Experiment gives LiCNO (R-3m) a melting point of 748 K.
Experiments find that NaBH4 (Fm-3m, powder) has a melting point of 783 K.
Experiments find that CN6O (Pnma) has a melting point of 289 K.
Experiments find that SrI2 (Pbca) has a melting point of 811 K.
Experiments find that Ag (Fm-3m) has a melting point of 1240 K.
Experiment gives C3H9In (P42/n) a melting point of 359 K.
Experiments find that Pr2O3 (Im-3m) has a melting point of 2570 K.
Experiment gives MnPtSi (Pnma, polycrystal) a melting point of 1370 K.
Experiment gives CaZn5 (P6/mmm) a melting point of 968 K.
Experiment gives Bi2WO6 (C2/m) a melting point of 1350 K.
Experiments find that FeCo2Si (Fm-3m, polycrystal) has a melting point of 1520 K.
Experiments find that Sr(AlSi)2 (P-3m1) has a melting point of 1290 K.
Experiments find that TiNi (Pm-3m) has a melting point of 1580 K.
Experiments find that La5Ge3 (P63/mcm) has a melting point of 1750 K.
Experiment gives Se (P21/c) a melting point of 413 K.
Experiments find that CaPd2 (Fd-3m) has a melting point of 1570 K.
Experiments find that C7H8N2O2 (Cc, powder) has a melting point of 405 K.
Experiment gives SmCd (Pm-3m) a melting point of 1300 K.
Experiments find that ThN (Fm-3m) has a melting point of 3080 K.
Experiments find that BeF2 (P6222) has a melting point of 828 K.
Experiments find that TlInTe2 (I4/mcm) has a melting point of 1040 K.
Experiment gives Tl9BiTe6 (I4/mcm) a melting point of 830 K.
Experiment gives K2SO4 (P63/mmc) a melting point of 1340 K.
Experiment gives C9H4Cl3IO (C2/c) a melting point of 364 K.
Experiment gives TiCl4 (P21/c) a melting point of 249 K.
Experiment gives MgZn2 (P63/mmc) a melting point of 863 K.
Experiment gives KRb2InF6 (Fm-3m) a melting point of 1370 K.
Experiments find that YbAu3 (Pmmn) has a melting point of 1420 K.
Experiments find that LaGaO3 (R-3c) has a melting point of 1970 K.
Experiment gives Cs2TeBr6 (Fm-3m) a melting point of 1040 K.
Experiments find that Fe3O4 (Fd-3m) has a melting point of 1870 K.
Experiment gives CsCu2I3 (Cmcm, powder) a melting point of 647 K.